Values from experiment

| compound | refractive index, lab-measured |
|---|---|
| NH4H2PO4 (I-42d, at 1014 nm, in the basal plane, 293 K) | 1.5084 |
| Ca0.98Sr0.03Mg0.98Fe0.01P0.98O4.04H0.1F0.93 (C2/c, at 589 nm, least principal value) | 1.59 |